composition, source, net moment [μB per formula unit]
"UMn2Ge2 (I4/mmm, roughly, at a low temperature, by pulsed-field magnetisation, on a single crystal)", measured, 6
"PrSi (Pnma, along b, at 2 K, by magnetisation, on a single crystal)", measured, 2.9
"FeGe (P213, on a bulk sample)", measured, 1
"Ba2ZnReO6 (Fm-3m, roughly, the net moment of a canted ferromagnet, at 2 K, by SQUID magnetometry, on a polycrystal)", measured, 0.24